What is the band gap of HfGe2? It has none, as it is a metal.

For CoGeY, the band gap is zero.

$E_g$(Ca2GeGa2S6O) = 3.15 eV.

Mg2Ge is a semiconductor whose band gap is around 0.54 eV.

HfGeTe4 has a 0.6 eV band gap.

For K3GeS3(OH)(H2O), $E_g$ = 3.7 eV.